Laboratory data

formula, source, elastic constant C11 [GPa]
"TeO2 (P41212, at 303 K, by resonant ultrasound spectroscopy, on a single crystal)", experimental, 55.8
"Ca3TaGa1.5Al1.5Si2O14 (P321, 296 K)", experimental, 157.6
CuCrO2 (R-3m), experimental, 242
"NaNO3 (R-3c, by ultrasonic pulse echo, on a single crystal)", experimental, 56.8